Y3Sc2Al3O12
Band gap: 6.0 eV

Ti(SnO2)2
Band gap: 1.5 eV

K2HC3N3O3
Band gap: 4.94 eV

Ca3Cu2O4Cl2
Band gap: 1.4 eV

LaO
Band gap: 0 eV

Ta0.5Hf0.5N0.5O1.5
Band gap: 2.27 eV